Band gap
- Cs₄CuSb₂Cl₁₂: 1.0 eV
- CeClO: 3.05 eV
- Ba₂B₅O₉Cl: 6.56 eV
- La₃WO₆Cl₃: 3.84 eV
- Cs2SnCl2.97Br3.03: 3.59 eV
- LuCo₃B₂: 0 eV